Some typical values of the band gap are 3.8 eV for barium yttrium niobate, 1.49 eV for Nb3Se5Cl7, 2.58 eV for Tl3NbS4 and 0 eV for Ti2Nb.